Laboratory data

[measured] Zr2Co (I4/mcm, polycrystal): Energy of the low-lying optical phonon, as the main Einstein term fitted to the measured lattice heat capacity, in Zr2Co with 80% of the Co replaced by Ni (8.74 meV without Ni): value = 7.7 meV
[measured] ZnSe (F-43m, film): Binding energy, above the valence band top, of the shallow acceptor formed by dilute P in ZnSe, assigned to P on the Se site (not P on the Zn site): value = 85 meV
[measured] (NH4)2SO4 (Pna21, Pna21 to Pnam transition, 223 K): T*DeltaS of the Pna21 to Pnam transition, per formula unit: value = 40 meV
[measured] Ba(MnAs)2 (I4/mmm, powder, 8 K): Exchange constant times Mn spin, S·J2, between next-nearest Mn neighbours within a plane, in the G-type antiferromagnetic state (Heisenberg energy J Si·Sj per pair; positive favours antiparallel spins): value = 9.5 meV
[measured] C (Fd-3m): Thermal activation energy of the electrical resistance of n-type Li-implanted diamond in the high-temperature range of the Arrhenius plot (Li lattice site not stated; the n-type conduction disappears on annealing): value = 105 meV
[measured] CdGeAs2 (I-42d): Ionisation energy (level above the valence-band top) of the deep native acceptor in CdGeAs2 that the source assigns to the Cd vacancy, from the 0.35 eV donor-acceptor pair luminescence: value = 260 meV
[measured] ZnSe (F-43m): Binding (ionisation) energy of the shallow donor formed by dilute Ga substituting for Zn in cubic ZnSe, as the depth of its ground state below the conduction-band minimum (positive means down into the gap); uncertainty 0.6 meV: value = 27.9 meV
[measured] Cr2WO6 (P42/mnm, powder): Heisenberg exchange constant J between nearest Cr spins (S = 3/2) of neighbouring bilayers, the pair about 3.0 Å apart along c, fitted to the measured susceptibility; negative means antiferromagnetic: value = -3.8 meV
[measured] ZnSe (F-43m, film): Approximate height above the valence band top of the acceptor level of dilute P in ZnSe, measured electrically and assigned to P on the Se site (not P on the Zn site): value = 90 meV
[measured] InAs (F-43m): Ionisation energy of the Zn acceptor in InAs: height of its level above the valence band maximum (positive = inside the gap), as reported by Guseinov (1969, 1997): value = 25 meV
[measured] PdSe2 (Pbca): Activation energy of the acceptor level assigned to Ir on the Pd site, measured upward from the valence band maximum, in crystals with about 3-10 ppm Ir; lower end of the 59-71 meV range from Arrhenius fits of resistivity and Hall data at 180-300 K: value = 59 meV
[measured] GaN (P63mc, film): Red shift of the photoluminescence of single-phase GaN1-xPx with x = 0.0037 from that of pure GaN (positive means lower emission energy): value = 50 meV